The band gap is 2.7 eV for Bi2InNbO7, 3.26 eV for Pb0.67La0.22TiO3, 3.9 eV for La3NbO7 and 3.22 eV for BaTiO3.